Sr(ZnSb)₂
Gap: 0.27 eV

Sr(ZnGe)₂
Gap: 0 eV